The band gap is 0 eV for yttrium tetraboride, 0 eV for diiron boride, 1.96 eV for Ga0.997B0.003Se, 1.0 eV for calcium boride (CaB6), 0 eV for ErB4Rh4 and 6.56 eV for Ba2B5O9Cl.